Ge3Rh5 is metallic, so its forbidden gap is 0 eV. Cu2.10Zn1.02Ge0.77Si0.20Se4 exhibits a forbidden gap of about 1.41 eV. Cs2ZnGe3S8 is a wide-gap material. Its forbidden gap is 3.32 eV. For Mo3Ge, the forbidden gap is zero.